It takes 1.0 eV to lift an electron across the bandgap of MoTe2.

The bandgap of PrMo6Se8 is 0 eV, as it is metallic.

The bandgap of Tc3Mo is 0 eV, as it is metallic.

Na2Te3Mo3O16 has a 2.95 eV bandgap.

E_g(Rb3Na(MoO4)2) = 4.84 eV.

The conduction band of Ca0.95Mn0.05MoO4 lies approximately 3.76 eV above its valence band.

NaBiMo1.5W0.5O8 is a wide-gap material with a bandgap of around 3.13 eV.

GdMo6S8 is a metal (E_g = 0 eV).

It takes 2.7 eV to lift an electron across the bandgap of Bi2MoO6.

Bi2Mo3O12 (E_g = 2.88 eV) is a semiconductor.